Co₃In₂S₂ is a metal (Eg = 0 eV). The forbidden gap of CeCoGe₃ is 0 eV, as it is metallic. For CoAl, the forbidden gap is zero. LaCoPO is a metal, with no forbidden gap. Co₂FeGa is a metal (Eg = 0 eV). What is the forbidden gap of YCo₉Si₄? It has none, as it is a metal.